Values from experiment

[measured] La2.2Ca0.8Te4 (I-43d, cubic Th3P4 type): unit cell = a = 9.63 Å
[measured] TiSe2 (P-3c1, 30 K): unit cell = a = 7.059 Å, c = 11.993 Å
[measured] ErMnO3 (Pnma, powder, 3.6 K): unit cell = c = 5.227 Å
[measured] Zn2CoP2H8O12 (Pnma, 293 K): unit cell = a = 10.568 Å, b = 18.258 Å, c = 5.025 Å, 9.70 Å³ per atom
[measured] TlCo2Se2 (I4/mmm): unit cell = a = 3.847 Å
[measured] BaC6O5N2H4 (P-1, 295 K): unit cell = 11.75 Å³ per atom
[measured] Pb2HfF8 (Pna21, 301 K): unit cell = b = 11.632 Å
[measured] Tb2MnCrO6 (Pnma, 100 K): unit cell = a = 5.605 Å, b = 7.505 Å, c = 5.301 Å
[measured] MnGa2O4 (Fd-3m): unit cell = a = 8.458 Å
[measured] Ca2InPt2 (C2/c): unit cell = a = 10.043 Å, b = 5.689 Å, c = 8.131 Å
[measured] Y3Pt (Pnma, powder): unit cell = a = 7.101 Å, b = 9.584 Å, c = 6.454 Å
[measured] CsNa3PbO4 (P-1, 293 K): unit cell = 18.12 Å³ per atom
[measured] ErH9C5N2O8 (C2221, 296 K): unit cell = a = 6.654 Å, b = 18.361 Å, c = 8.433 Å, 10.30 Å³ per atom
[measured] TiZrF6 (Fm-3m): unit cell = a = 8.21 Å
[measured] Li2In2GeSe6 (Cc, 296 K): unit cell = 25.68 Å³ per atom
[measured] C10H10Br4 (P21/c, 298 K): unit cell = a = 6.97 Å, b = 9.88 Å, c = 9.235 Å